UIr2 is metallic, so its bandgap is 0 eV. CeIr2 is a metal (E_g = 0 eV). The bandgap of IrZn2 is 0 eV, as it is metallic. Sn4Ir has no bandgap: it is a metal.